| Compound | Eg (eV) |
|---|---|
| Cu3ScS3 | 1.86 |
| SrScCuS3 | 2.24 |
| ScNb(PbO3)2 | 3.2 |
| ZnSc2Se4 | 1.35 |
| scandium orthoniobate (ScNbO4) | 4.8 |
| ScPdGe | 0 |